Reported measurements

compound	unit cell (measured)
Ba2CoSi2O7 (P-421m, 293 K)	a = 8.171 Å, c = 5.337 Å, 14.85 Å³ per atom
RbMnH2OF4 (C2/c)	12.57 Å³ per atom